{"formula": "MoS2 (P63/mmc, 300 K)", "source": "measured", "unit cell": "a = 3.16 Å"}
{"formula": "CuH6C4N8 (P21/c, 298 K)", "source": "measured", "unit cell": "11.93 Å³ per atom"}